Values from experiment

RbBiC4S4N4 (P21212) was studied experimentally, and its unit cell equals a = 7.65 Å, b = 11.24 Å, c = 6.52 Å, 20.02 Å³ per atom.
CaAs3 (P-1) was studied experimentally, and its unit cell equals a = 5.866 Å, b = 5.838 Å, c = 5.921 Å.